Experimental results

When NiH14SO11 (P212121) is measured, the unit cell is a = 6.81 Å, b = 11.86 Å, c = 12.08 Å, 9.03 Å³ per atom. When Ba2CuF6 (Cmce) is measured, the unit cell is a = 15.792 Å, b = 5.915 Å, c = 5.814 Å, 15.09 Å³ per atom. Researchers measured Ca4Al2H22CO20 (P1) and found that its unit cell is 8.84 Å³ per atom. Researchers measured YNi (Pnma) and found that its unit cell is a = 7.156 Å, b = 4.124 Å, c = 5.515 Å, 20.34 Å³ per atom. Researchers measured Ba3LiRu2O9 (P63/mmc, 293 K) and found that its unit cell is a = 5.782 Å, c = 14.149 Å, 13.65 Å³ per atom. When Pr3InO (Pm-3m, 120 K) is measured, the unit cell is a = 4.982 Å, 24.73 Å³ per atom. When Cu3AsS4 (Pmn21) is measured, the unit cell is a = 7.413 Å, b = 6.44 Å, c = 6.158 Å, 18.37 Å³ per atom. When CsAgUSe3 (Cmcm, 153 K) is measured, the unit cell is a = 4.219 Å. Researchers measured CuC6O4N8H4 (P-1, 123 K) and found that its unit cell is 10.96 Å³ per atom. When SmOCl (P4/nmm, powder, tetragonal layered, DyOCl-type, 300 K) is measured, the unit cell is a = 3.986 Å, c = 6.729 Å. When RbIrF6 (R-3, powder) is measured, the unit cell is c = 7.682 Å. When CaCO3 (P-1, 293 K) is measured, the unit cell is 11.35 Å³ per atom. When Mg3ZnO4 (Fm-3m) is measured, the unit cell is a = 4.228 Å. When ZrSi3Pd3 (Cmcm, 295 K) is measured, the unit cell is a = 3.813 Å, b = 15.551 Å, c = 7.039 Å, 14.91 Å³ per atom. When TaAgSe2O7 (Cmcm, 293 K) is measured, the unit cell is a = 10.792 Å, b = 7.828 Å, c = 7.272 Å, 13.96 Å³ per atom. Researchers measured C9H9NO3 (P-1, 120 K) and found that its unit cell is 9.24 Å³ per atom.